Some typical values of the band gap are 3.7 eV for Pr2TeO6, 0.24 eV for Bi1.5Sb0.5Te1.7Se1.3, 0 eV for Rh3Te4, 1.5 eV for cesium hexaiodotellurate (Cs2TeI6), 0.69 eV for ditellurium iodide (Te2I), 0.47 eV for NaSbTe2, 2.2 eV for cesium tellurium bromide (Cs2TeBr6), 0.76 eV for SnSe0.9Te0.1, 1.47 eV for Tl2TeI6 and 0.36 eV for Bi1.1Sb0.9Te2S.